YbB₆ is a narrow-gap material. Its bandgap is about 0.3 eV. YbAl₂ is a metal (Eg = 0 eV). For GePtYb, the bandgap is zero. For YbS, the bandgap is about 1.0 eV.